Cu0.88Ag0.1InTe2 is a semiconductor whose band gap is 0.96 eV.

The band gap is 0.42 eV in TlFeTe₂, against 0.3 eV in Sb₂Te₃.

Hg0.8Cd0.2Te is known to have a band gap of approximately 0.17 eV.